C₈H₂₂N₂OBi₂I₈
Forbidden gap: 1.91 eV

bismuth(III) iodide
Forbidden gap: 1.7 eV

cesium europium tribromide
Forbidden gap: 2.9 eV

TlPb2Br0.5I4.5
Forbidden gap: 2.39 eV

tetracesium lead hexabromide (Cs₄PbBr₆)
Forbidden gap: 3.9 eV

rubidium bromide (RbBr)
Forbidden gap: 7.4 eV

sodium bromate
Forbidden gap: 4.85 eV

Cs2SnCl2.68Br3.32
Forbidden gap: 3.55 eV

Cs3Bi1.6Sb0.4Br9
Forbidden gap: 2.52 eV

bismuth(I) bromide
Forbidden gap: 0.22 eV